The conduction band of NiNb2O6 lies 2.2 eV above its valence band. Nb2O5 is known to have a gap of 3.4 eV. YbNbO4 is a wide-gap material whose gap is 4.9 eV. NbO2F is a wide-gap material. Its gap is around 3.2 eV. Nb5Si3 is a metal, with no gap. Hf0.75Nb0.25 is a metal (E_g = 0 eV).